According to lab measurements, ZrS2 (P-3m1, 1T layered) has a unit cell of c = 5.813 Å. According to lab measurements, C10H6Br2CuI4N2 (P-1, 293 K) has a unit cell of a = 6.698 Å, b = 8.585 Å, c = 8.669 Å. According to lab measurements, C5H6O3N3Cl (P21/c, 299 K) has a unit cell of 10.85 Å³ per atom. According to lab measurements, SiSn6O8 (P63mc) has a unit cell of a = 7.374 Å, c = 11.96 Å, 18.77 Å³ per atom. In the laboratory, SrMnGe (P4/nmm) shows a unit cell of a = 4.4 Å, c = 7.52 Å, 24.26 Å³ per atom. According to lab measurements, CoGe (P213, powder, cubic B20 (FeSi type)) has a unit cell of a = 4.637 Å. According to lab measurements, Na0.94ZrS2 (R-3m, 3-layer polytype) has a unit cell of a = 3.664 Å. According to lab measurements, In5Se5Cl (P21/m) has a unit cell of a = 9.23 Å, b = 4.087 Å, c = 15.294 Å. In the laboratory, MnN (I4/mmm, powder) shows a unit cell of a = 2.994 Å, c = 4.175 Å. According to lab measurements, BaCe0.7Nd0.2In0.1O2.85 (Pnma, ceramic, orthorhombic perovskite, Pmcn setting) has a unit cell of a = 8.797 Å, b = 6.203 Å, c = 6.205 Å. In the laboratory, K2ZnS2 (Ibam, powder, 300 K) shows a unit cell of a = 6.739 Å. According to lab measurements, H6C4N6O (Cc, 296 K) has a unit cell of 9.79 Å³ per atom. In the laboratory, CeRuSiH (P4/nmm) shows a unit cell of a = 4.18 Å, c = 7.512 Å. According to lab measurements, MnGaNiRu (F-43m, 295 K) has a unit cell of a = 5.922 Å. In the laboratory, ZnTeH5CN (Pbca, 293 K) shows a unit cell of a = 6.946 Å, b = 18.913 Å, c = 7.179 Å, 13.10 Å³ per atom. According to lab measurements, PdF4 (Fdd2, powder, 296 K) has a unit cell of b = 9.37 Å. According to lab measurements, CoH10C6O6 (C2/c, 165 K) has a unit cell of 8.79 Å³ per atom. In the laboratory, Rb3PW12O40 (Pn-3m, 295 K) shows a unit cell of a = 11.661 Å, 14.16 Å³ per atom. In the laboratory, GdH8C6SNO9 (P-1, 293 K) shows a unit cell of 11.00 Å³ per atom. According to lab measurements, Rb6In2Co2Si9O26 (Aea2, 298 K) has a unit cell of a = 20.779 Å, b = 12.094 Å, c = 10.776 Å, 15.05 Å³ per atom. According to lab measurements, Nb2Co3Ga (P63/mmc) has a unit cell of a = 4.87 Å. In the laboratory, Zr2Ni0.3Fe0.7 (I4/mcm) shows a unit cell of a = 6.444 Å, c = 5.485 Å. In the laboratory, Ba5B4(O5F)2 (C2/c) shows a unit cell of a = 20.726 Å, b = 7.115 Å, c = 8.589 Å. According to lab measurements, Co3BO5 (Pbam, ludwigite, charge-ordered, Pbam setting, 130 K) has a unit cell of a = 9.312 Å, b = 11.937 Å, c = 2.961 Å.